The band gap in Gd2SO2 amounts to around 4.6 eV.

PbVO3Cl (E_g = 2.25 eV) is a semiconductor.

LaLuO3 has a band gap of 5.6 eV.

Sr2CeIrO6 is known to have a band gap of 0.3 eV.

Consider K2HC3N3O3, which has a band gap of about 4.94 eV.

The band gap in Sr2WO5 amounts to about 4.0 eV.

The band gap in Sr5Ta4O15 amounts to 4.75 eV.

YPO4 has a band gap of approximately 8.1 eV.

RbTiPO5 is a wide-gap material whose band gap is 3.35 eV.

Mn2O3 is a narrow-gap material. Its band gap is 0.45 eV.